[measured] Bi2Se3 (R-3m): Hydrostatic pressure coefficient of the highest Raman mode, A1g(2), linear fit from 2.4 to 10 GPa, still in the rhombohedral structure; positive means the mode stiffens under compression: value = 2.9 cm-1/GPa
[measured] LiNbO3 (R3c, ferroelectric): E(TO8), uniaxial compression along y, Z(XX)Z geometry; positive = hardening under compression: value = 4.93 cm-1/GPa
[measured] Sb2Te3 (R-3m, nanostructure): Zero-pressure slope dω/dP of the upper A1g Raman mode (166.35 cm-1, the highest mode), the linear term of a quadratic fit over the rhombohedral phase up to about 10 GPa; positive means the mode stiffens under pressure: value = 2.75 cm-1/GPa
[measured] Cd(GaS2)2 (I-4): Zero-pressure slope dω/dP of the lowest B Raman mode (83.5 cm-1) under hydrostatic pressure (positive: frequency rises on compression): value = 0.5 cm-1/GPa
[measured] Bi2Se3 (R-3m): Hydrostatic pressure coefficient of the highest Raman mode, A1g(2), at 5.0 GPa (188.3 cm-1 there), still in the rhombohedral phase, room temperature; positive means the mode stiffens under compression: value = 2.65 cm-1/GPa
[measured] NiO (Fm-3m): Pressure slope of the one-magnon Raman peak of antiferromagnetic NiO, up to 20 GPa at room temperature (positive: it rises on compression). This is a spin wave, not a phonon: value = 0.4 cm-1/GPa
[measured] LiNbO3 (R3c, ferroelectric): A1(LO4), uniaxial compression along y, Z(XX)Z geometry; positive = hardening under compression: value = 3.89 cm-1/GPa
[measured] LuCrO3 (Pnma, powder, orthorhombic perovskite, 300 K): Ag(1) Cr-O anti-stretching mode: value = 4.2 cm-1/GPa